Lu₂S₃
Energy gap: 3.18 eV

Lu0.5Dy0.5VO4
Energy gap: 3.64 eV

Lu0.5Sc0.5FeO3
Energy gap: 1.75 eV

Lu0.5Tm0.5VO4
Energy gap: 3.66 eV